Table 9. Band gap of some solids
Material	Eg (eV)
Bi2Mo2O9	3.1
MoRe	0
Na2Te3Mo3O16	2.95
Mo2GaC	0
TlMo6S8	0
NaMo6S8	0
Dy2Mo2O7	0.17
Mo	0
CeMo2Si2C	0
MoO3	3.0